Bismuth dioxide is characterized by a band gap of 2.0 eV.

RbAu(IO₃)₄ ($E_g$ = 2.5 eV) is a semiconductor.

The conduction band of NH₄H₂PO₄ lies approximately 6.8 eV above its valence band.

Magnesium dititanate is a wide-gap material whose band gap is about 3.6 eV.

Lanthanum vanadium trioxide (LaVO₃) is a semiconductor whose band gap is 1.1 eV.

C₃₀H₃₈N₂O₂S₂ ($E_g$ = 2.52 eV) is a semiconductor.

Bi₂TeO₅ is known to have a band gap of 3.21 eV.

Ti₄Co₂O has a band gap of 0 eV. It is a metal.

The accepted value for the band gap of dilithium carbonate is around 7.5 eV.

Sr0.98Ba0.02SnO3 has a band gap of around 3.97 eV.